Reported measurements

When Mo0.869Ti0.120C0.011 (Im-3m, 295 K) is measured, the bulk modulus is 243 GPa.
When Ca(FeO2)2 (Pnma, powder) is measured, the bulk modulus is 181 GPa.